Caesium (Cs) is a metallic conductor, and has no band gap.

What is the band gap of CsZnYSe3? It is 2.41 eV.

Cesium triborate (CsB3O5) possesses a band gap of approximately 7.42 eV.

Cs2NaVCl6's band gap is 2.64 eV.